Laboratory data

composition, source, value [K]
"BaLa(CoO3)2 (P4/mmm, polycrystal): Curie temperature of La/Ba layer-ordered LaBaCo2O6: the Co spins order ferromagnetically (parallel) on cooling from the paramagnet", experimental, 174
"TiCdO3 (Pna21): Ferroelectric ordering (Curie) temperature of perovskite CdTiO3: displacive transition on cooling from paraelectric Pnma to the polar orthorhombic phase (Pna21 favoured, P21ma also proposed)", experimental, 85.5